Ca2Os2O7's gap is 0.24 eV. CaGa2S4 is characterized by a gap of about 4.2 eV.